Reported measurements

formula	mean speed of sound (experimental) [km/s]
Ni (Fm-3m)	3.4
SiO2 (C2/c)	5
PbS (Fm-3m)	2.1
Mg2Si0.79Sn0.2Sb0.01 (Fm-3m, 295 K)	4.8